RuSb2Te
Band gap: 1.2 eV

BaRu2As2
Band gap: 0 eV